Experimental results

[measured] SmTiFe11 (I4/mmm): unit cell = a = 8.566 Å, c = 4.802 Å
[measured] ErClO (R-3m, powder): unit cell = c = 27.71 Å
[measured] C16H22N8O (C2, 120 K): unit cell = 9.67 Å³ per atom
[measured] K2Th3Cr7O38 (Ama2, 110 K): unit cell = a = 19.302 Å, b = 15.58 Å, c = 11.318 Å, 17.02 Å³ per atom